What is the band gap of PrFe4As12? It has none, as it is a metal.

Take the band gap of Pr3IrO7 to be around 0.5 eV.